Reported measurements

formula	value (experimental) [K]
Cr2NiO4 (Fd-3m, powder): Ferrimagnetic Curie temperature of undoped NiCr2O4 (spinel Jahn-Teller distorted at this temperature), the reference for Cu substitution on the Ni site, which raises it	74
Ca(CoAs)2 (I4/mmm): Spin-glass blocking temperature with 11% of the Co replaced by Ni (the Ni-free crystal is an A-type antiferromagnet with no glassy state)	4.8
Fe2SiO4 (Fd-3m, powder): Temperature below which incommensurate, modulated antiferromagnetic order appears in spinel Fe2SiO4 with no Ge (x = 0); it falls to about 9 K when all Si is replaced by Ge	12
MgB2 (P6/mmm, powder): Superconducting transition temperature of MgB2 with a nominal 3% of the Mg replaced by Co (Mg0.97Co0.03B2), down from 38.2 K for the undoped sample	35.7
VO2 (C2/m, polycrystal): Temperature at which the insulating M2 phase (C2/m, half of the V chains dimerized) turns into the rutile phase on heating, with 20% of the V replaced by Ti (pure VO2 goes from M1 to rutile at 342 K)	367
InNi3 (P63/mmc): Curie-Weiss temperature of the paramagnetic susceptibility with the field along c (negative means net antiferromagnetic interactions; not an ordering temperature, as the crystal doesn't order)	-50
CoB (Pnma): Ferromagnetic Curie temperature of MnB, the end member with all the Co of CoB replaced by Mn	567
Sr2MnGe2S6O (P-421m, powder): Curie-Weiss temperature from the susceptibility between 100 and 300 K; negative means that the net coupling between Mn spins is antiferromagnetic	-34.3